Measured properties

compound	value (experimental) [mT]
Te2Mo (P21/m, 5.5 K): Local magnetic field at an implanted muon in MoTe2 in the trigonal prismatic 2H form (instead of P21/m) at 5.5 K; ascribed to a muon-induced moment, since 125Te NMR shows that 2H MoTe2 has no intrinsic magnetic order	199.1